The band gap of Zn3GaInS6 is 3.26 eV.

What is the band gap of GaF3? It is around 9.8 eV.

What is the band gap of Ga2Se0.3Te2.7? It is 1.15 eV.

CuGaTe2 is characterized by a band gap of around 1.23 eV.